Table 2. Bandgap of some solids
Material	$E_g$ (eV)
ZnS0.7O0.3	3.1
Sr2ZnGe2OS6	3.3
ZnSe0.5Te0.5	2.3
Cu2ZnSiSe4	2.2
BaZn(TeO3)Cl2	4.48
HfZn2	0
Cu2ZnSn0.8Si0.2Se4	1.3
Zn2SiO4	5.4
CaMgZnN2	2.45
ZnS	3.67